Cadmium diarsenide is a semiconductor with a bandgap of 1.0 eV.

For La₄As₃, the bandgap is zero.

LiAsSe₂ is a semiconductor with a bandgap of around 1.06 eV.

For In0.99Ga0.01As, the bandgap is 0.41 eV.

BaNi₂As₂ is a metallic conductor, and has no bandgap.

Eg(zinc germanium arsenide (ZnGeAs₂)) = 1.15 eV.

Another example is germanium monoarsenide, with a bandgap of around 0.8 eV.

For CaNi₂As₂, the bandgap is zero.

Ga2.25As0.75Se2.25 (Eg = 1.7 eV) is a semiconductor.

Ga0.5In0.5As has a bandgap of about 0.72 eV.